Cd3PCl3
Band gap: 2.7 eV

SrCdGeSe4
Band gap: 1.9 eV

Zn5CdSe6
Band gap: 2.43 eV

CsCdDySe3
Band gap: 2.57 eV